K2SrTa2O7 exhibits a band gap of 3.8 eV.

Eg(ZnTa2O6) = 4.36 eV.

CrTa3S6 has a band gap of 0 eV. It is a metal.

TaReSi is a metal, with no band gap.